The gap of Nb3Ag is 0 eV, as it is metallic.

The gap of NbAgSe2O7 is 3.12 eV.

What is the gap of niobium tin carbide (Nb2SnC)? It has none, as it is a metal.

The gap of Nb3P is 0 eV, as it is metallic.